Tl3Y is metallic, so its band gap is 0 eV. Tl4GeSe4 is a semiconductor. Its band gap is 1.6 eV. How wide is the band gap in Tl3SbS3? It's approximately 1.8 eV. TlSbSe2 is known to have a band gap of 0.82 eV. The band gap of Tl4PbSe3 is 0.34 eV. Thallium vanadium sulfide exhibits a band gap of 1.8 eV.